- NdCuSn (P63mc, roughly, by neutron diffraction, on a powder): Néel temperature (measured) 10 K
- DyCoSn (Pnma, of the Dy moments, for Dy): Néel temperature (measured) 10 K